| compound | unit cell, experimental |
|---|---|
| LiVSi2O6 (C2/c, powder, monoclinic pyroxene, 300 K) | a = 9.634 Å, b = 8.586 Å, c = 5.304 Å |
| Rb2GeO3 (P21/c) | 19.72 Å³ per atom |
| C30H16N4S5 (C2/c, 100 K) | 12.44 Å³ per atom |
| ZrB12 (Fm-3m, cubic UB12-type, 97 K) | a = 7.399 Å |
| Fe1.02Te0.8Se0.2 (P4/nmm, 300 K) | a = 3.811 Å, c = 6.184 Å |
| Nb2PC (P63/mmc, powder, 293 K) | a = 3.287 Å, c = 11.553 Å |
| NiSe (P63/mmc, powder, hexagonal NiAs type, 293 K) | a = 3.661 Å, c = 5.356 Å |
| C3H4O2 (P212121, 150 K) | a = 5.674 Å, b = 9.578 Å, c = 10.724 Å, 8.09 Å³ per atom |
| K5Hg7 (Pbcm) | a = 10.06 Å, b = 19.45 Å, c = 8.34 Å, 34.00 Å³ per atom |
| La10Se14O (I41/acd, 153 K) | a = 15.888 Å, c = 21.014 Å, 26.52 Å³ per atom |
| CuGa2Te3I (I-4) | a = 5.915 Å, c = 11.952 Å |
| Nd16Au3Al10 (P-62m, hexagonal La16Al13 type, Au/Al mixing) | a = 8.923 Å, c = 10.924 Å |
| C3H11O6N15 (P-1, 298 K) | 9.35 Å³ per atom |
| C12H8F2OS (P-1, 150 K) | 10.34 Å³ per atom |
| CeO2 (Fm-3m, 298 K) | a = 5.407 Å, 13.18 Å³ per atom |
| C12H24Cl2N6S3Zn (R3, 293 K) | a = 11.05 Å, c = 16.042 Å, 11.78 Å³ per atom |
| LaVSe2O (C2/m) | a = 11.711 Å, b = 3.886 Å, c = 8.436 Å |
| CeAuIn (P-62m) | a = 7.688 Å, c = 4.262 Å |
| CsHoSiS4 (P212121, powder) | a = 6.325 Å, b = 6.657 Å, c = 17.616 Å |
| Y2Ti2S2O5 (I4/mmm, powder) | a = 3.777 Å, c = 22.78 Å |
| Ba3CoTa2O9 (P-3m1, powder, hexagonal (trigonal) triple perovskite, 300 K) | a = 5.775 Å, c = 7.091 Å |
| CoFeBO4 (Pnma, orthorhombic warwickite, 296 K) | a = 9.214 Å, c = 3.12 Å |
| CrP2H15O14 (P-1) | 8.91 Å³ per atom |
| Lu2O3 (Ia-3, powder, cubic bixbyite, 300 K) | a = 10.38 Å |